The conduction band of tin(IV) selenide lies about 1.0 eV above its valence band. The accepted value for the band gap of LiEuPSe₄ is 2.0 eV. Consider RbH₃(SeO₃)₂, which has a band gap of around 4.84 eV. Lu₂EuSe₄ exhibits a band gap of around 1.7 eV.